Table 1. Band gap of some solids
Material	Eg (eV)
Cd4P2Cl3	2.21
Ti2Te2P	0
CeOs4P12	0.3
LiZnP	2.04